The bandgap of SrTiN2 is around 1.63 eV.

SrY2S4 is a wide-gap material. Its bandgap is 3.1 eV.

What is the bandgap of Ba0.42Sr0.58Si2? It is 1.17 eV.

Take the bandgap of SrP2 to be 1.3 eV.

SrGeOSe2 is a wide-gap material whose bandgap is around 3.16 eV.

SrCr2As2 is a metal, with no bandgap.